$E_g$(Tl2Sn(AsSe3)2) = 1.08 eV.

Tl3Y is metallic, so its band gap is 0 eV.

How wide is the band gap in Tl2SnHgSe4? It's 1.26 eV.

Consider magnesium dititanate, which has a band gap of 3.6 eV.